Measured properties

- Si2Mo (I4/mmm, polycrystal): Solubility limit of Al substituting for Si in tetragonal (C11b) MoSi2 at 1400 °C, as a percentage of all atoms; beyond it, hexagonal C40 Mo(Si,Al)2 forms as a second phase: value (experimental) 3.1 at.% Al
- LaRu2 (Fd-3m, polycrystal): Solubility limit of Al in cubic Laves-phase LaRu2 at 550 °C, in atomic percent of all atoms (Al replacing Ru, about x = 0.135 in La(Ru1-xAlx)2); the cubic lattice parameter increases with Al content within this range: value (experimental) 9 at.% Al
- CoSi (P213, polycrystal, 1323 K): Solubility limit of Al replacing Si in B20 CoSi at 1050 °C, in at.% of all atoms (x of about 0.23 in CoSi1-xAlx), in equilibrium with B2 Co(Al,Si) and Co2Si: value (experimental) 11.6 at.% Al
- CoSi (P213, polycrystal, 1473 K): Solubility limit of Al replacing Si in B20 CoSi at 1473 K, as the Al content in at.% of all atoms (x of about 0.23 in CoSi1-xAlx) of the B20 phase coexisting with B2 Co(Al,Si): value (experimental) 11.42 at.% Al
- Ti3Pt (Pm-3n): Solid solubility limit of Al in the A15 phase Ti3Pt at 1100 °C: the greatest Al content, in atomic percent of all atoms, to which the phase extends in the Al-Ti-Pt isothermal section (whether Al replaces Ti or Pt is not stated): value (experimental) 7.5 at.% Al